Values from experiment

compound, source, value [cm-1/%]
"P (Cmce, few layer, orthorhombic black phosphorus): strain coefficient (not pressure) of B2g Raman mode, uniaxial tensile strain along armchair", lab-measured, 2.39
"P (Cmce, film): Shift of the B2g Raman mode of an ultrathin black phosphorus flake per 1% of in-plane biaxial tension, measured at 0.2% tensile strain (negative means the mode softens under tension)", lab-measured, -12.2